| Compound | Eg (eV) |
|---|---|
| SiSbTe3 | 0.6 |
| Ge0.8Si0.2 | 0.86 |
| Mn15Si26 | 0.7 |
| Ag2BaSiSe4 | 1.83 |
| Cu1.93Zn0.98Si1.03Se4 | 2.22 |
| Mg2Ge0.2Si0.8 | 0.79 |